For Cu₂OSeO₃, $E_g$ = 2.5 eV. Gd₂Sn₂O₇'s energy gap is 4.9 eV. For RbLaTa₂O₇, the energy gap is around 3.88 eV. Na₃BiO₄ has a 2.61 eV energy gap.